Reported measurements

composition	value (experimental) [ratio]
BaTiO3 (Amm2): Factor by which the permittivity along [001] jumps up on going from tetragonal P4mm (2,300) to cubic Pm-3m (14,200) at the Curie point; cubic divided by tetragonal, from Merz's 1953 data	6.2